Experimental results

formula & method & optical gap [eV] \\
\hline
Cu2O (Pn-3m, film, Tauc plot (direct allowed) from transmittance and reflectance) & experiment & 2.5 \\
LiGaO2 (Pna21, at an unstated temperature, on a sample made by ion exchange) & experiment & 5.6 \\
In2O3 (Ia-3, nanostructure, UV-visible absorption) & experiment & 3.8 \\
Cs2UCl6 (P-3m1, UV absorption at 200-400 nm) & experiment & 3.2 \\
Cu2O (Pn-3m, film, 140 nm, UV-vis absorption) & experiment & 2.0 \\
Zn0.952Zr0.048O (P63mc, doped, hexagonal wurtzite, UV-Vis transmission) & experiment & 3.5 \\
N2 (Pa-3, film, VUV absorption, 6 K) & experiment & 8.5 \\
Cu(NCS)2 (P-1, give or take 0.1, at an unstated temperature, by diffuse reflectance, on a powder) & experiment & 1.3 \\
BiI3 (R-3, rhombohedral R-3) & experiment & 1.7 \\
CuAlBr4 (P-42c, powder, diffuse reflectance onset) & experiment & 4.4 \\
Cs2Hg3S4 (Ibam, roughly, at an unstated temperature) & experiment & 2.8 \\
Cs2SnCl4.86Br1.14 (Fm-3m, diffuse reflectance) & experiment & 4.0 \\
BaCuTeF (P4/nmm, film, optical absorption) & experiment & 3.0 \\
WSe2 (P-6m2, film, 1 layer, photoluminescence) & experiment & 1.7 \\
GaS (P63/mmc, few layer, 2 layers, hexagonal layered, UV-visible absorption spectroscopy) & experiment & 3.0 \\
YbVO4 (I41/amd, at an unstated temperature, by optical absorption, on a single crystal) & experiment & 3.8 \\